Band-gap energy
- calcium stannate: 4.4 eV
- calcium iridate: 0.34 eV
- Ca2ZnN2: 1.6 eV
- calcium orthoplumbate (Ca2PbO4): 2.94 eV
- Sr2CaWO6: 3.6 eV
- Ca6Sb0.94Bi1.06N2: 1.1 eV
- dicalcium plumbide (Ca2Pb): 0.46 eV
- calcium boride: 1.0 eV
- CaCuO2: 1.5 eV
- barium calcium tungsten oxide (Ba2CaWO6): 3.6 eV